Na₃Si₁₇ is a metal (E_g = 0 eV). Pentamolybdenum trisilicide is metallic, so its band gap is 0 eV. The conduction band of Mn₁₅Si₂₆ lies 0.7 eV above its valence band. RuSi0.5Ge0.5 (E_g = 0.2 eV) is a narrow-gap material.